Bi2TeO5's band gap is approximately 3.21 eV.

Cs2LiVO4 has a wider band gap (3.7 eV) than Eu2SiO4 (2.5 eV).

LiNb0.25Ta0.75O3 possesses a band gap of 4.18 eV.

Ti4O7 is a narrow-gap material whose band gap is about 0.25 eV.

It takes 3.57 eV to lift an electron across the band gap of Na6Si3S8O.

With a band gap of 3.25 eV, Bi12SiO20 is a wide-gap material.

The band gap in Li2GeTeO6 amounts to 4.65 eV.

Rb1.56Ni0.78Ti7.22O16 is a semiconductor with a band gap of around 2.45 eV.

Pb2V3Se5O18 exhibits a band gap of about 3.14 eV.